EuErCuS3 has a band gap of 1.93 eV. For ErPdSb, Eg = 0.28 eV. The valence and conduction bands of Er2S3 are separated by 2.58 eV. Er is a metallic conductor, and has no band gap. Eg(ErMnO3) = 1.6 eV. Consider Er3GaS6, which has a band gap of 3.08 eV. With a band gap of around 3.69 eV, NaEr(MoO4)2 is a wide-gap material. EuErCuSe3 possesses a band gap of 1.79 eV. The band gap of CsCdDySe3 (2.57 eV) is narrower than that of DyVO4 (3.72 eV).